Band-gap energy
- Cu2.09Zn1.06Ge0.95Se4: 1.31 eV
- Cu0.735Ga0.71Ge0.285S2: 2.11 eV
- Ge3Rh5: 0 eV
- Mg0.375Mn0.625GeN2: 2.7 eV